InP (Eg = 1.35 eV) is a semiconductor.

Ga0.51In0.49P exhibits a band gap of 1.9 eV.

LiEuPSe4 has a wider band gap (2.0 eV) than Eu3In2P4 (0.5 eV).

For GaP, Eg = 2.26 eV.

Eg(Mg3P2) = 1.6 eV.